Experiments find that LuPO4 (I41/amd) has a Eu2+ Stokes shift of 0.05 eV.